Pb0.91Ge0.09Se exhibits a bandgap of around 0.28 eV. Eg(KAg3Se2) = 1.0 eV.